Researchers measured SrH2 (Pnma, 293 K) and found that its unit cell is a = 6.361 Å, b = 3.857 Å, c = 7.303 Å, 14.93 Å³ per atom.
Researchers measured ScVO4 (I41/amd, powder) and found that its unit cell is a = 6.779 Å, c = 6.132 Å.
Researchers measured Sr2GaO3CuS (P4/nmm, powder) and found that its unit cell is c = 15.749 Å.
Researchers measured BaMnO3 (P63cm) and found that its unit cell is a = 9.847 Å, c = 4.808 Å, 13.46 Å³ per atom.
Researchers measured CdS (F-43m) and found that its unit cell is a = 5.835 Å.
Researchers measured LuNiO3 (P21/c) and found that its unit cell is 10.31 Å³ per atom.
Researchers measured Ba0.9Sr0.1MnO3 (R-3m, 9R hexagonal perovskite, hexagonal setting, 300 K) and found that its unit cell is a = 5.643 Å, c = 20.876 Å.
Researchers measured C10H11BrO (P21, 100 K) and found that its unit cell is 9.86 Å³ per atom.
Researchers measured Ba3FeIr2O8.5 (P63/mmc, 6-layer polytype) and found that its unit cell is c = 14.2 Å.
When Na4Fe2O5 (P21/c) is measured, the unit cell is 13.62 Å³ per atom.
Researchers measured C10H8CdI2N2 (Cmmm, 293 K) and found that its unit cell is a = 11.828 Å, b = 13.153 Å, c = 4.175 Å, 14.12 Å³ per atom.
When C2H6O5N8 (P-1, 173 K) is measured, the unit cell is 9.74 Å³ per atom.
Researchers measured NbPt3 (P21/m) and found that its unit cell is b = 5.537 Å.
When Na4Mn2P2O7F6 (P2/c, 100 K) is measured, the unit cell is 12.12 Å³ per atom.
Researchers measured Mo0.79W0.21Te2 (Pmn21, 300 K) and found that its unit cell is c = 13.855 Å.
When Sr3Al2Cl2O5 (P212121) is measured, the unit cell is a = 9.422 Å, b = 9.422 Å, c = 9.422 Å, 17.43 Å³ per atom.
Researchers measured RbDyO2 (R-3m) and found that its unit cell is a = 3.48 Å, c = 19.4 Å, 16.96 Å³ per atom.
When NaC6O3N3H15Br (P31c, 153 K) is measured, the unit cell is a = 8.049 Å, c = 8.895 Å, 8.61 Å³ per atom.
Researchers measured C14H8N2SSe2 (Pca21, 296 K) and found that its unit cell is a = 16.105 Å, b = 12.805 Å, c = 6.456 Å, 12.33 Å³ per atom.
Researchers measured AgSn3Te4 (Fm-3m, 295 K) and found that its unit cell is a = 6.14 Å.
Researchers measured OsB2 (Pmmn, powder) and found that its unit cell is b = 4.686 Å.
When Ce4CdPt (F-43m, powder) is measured, the unit cell is a = 14.161 Å.
When GeH11C4NO4 (P21/c) is measured, the unit cell is 8.45 Å³ per atom.
Researchers measured Na2VPO6 (P21/c, 296 K) and found that its unit cell is 13.57 Å³ per atom.
When Mg2TiO4 (Fd-3m, powder, cubic inverse spinel, 300 K) is measured, the unit cell is a = 8.446 Å.
Researchers measured V2.55Cr0.45Ge (Pm-3n) and found that its unit cell is a = 4.753 Å.
When BaC2N2O2 (P-1, 293 K) is measured, the unit cell is 13.70 Å³ per atom.
When DyMnO3 (Pnma, orthorhombic distorted perovskite, Pnma setting) is measured, the unit cell is a = 5.832 Å, b = 7.381 Å.
When CsClO4 (F-43m) is measured, the unit cell is a = 7.96 Å, 21.01 Å³ per atom.
When NaF (Fm-3m, powder, 300 K) is measured, the unit cell is a = 4.634 Å.
When Co0.90Ni0.10Sb3 (Im-3) is measured, the unit cell is a = 9.043 Å.
Researchers measured V2Cu2O7 (C2/c) and found that its unit cell is 13.30 Å³ per atom.